TbN (Fm-3m, roughly, by neutron diffraction) by measurement -> Curie temperature 43 K